Values from experiment

| formula | unit cell, lab-measured |
|---|---|
| CoAs (Pnma, powder, orthorhombic MnP-type, Pnma setting, 300 K) | a = 5.28 Å |
| Pb3O4 (Pbam, 180 K) | a = 8.801 Å, b = 8.819 Å, c = 6.562 Å, 18.19 Å³ per atom |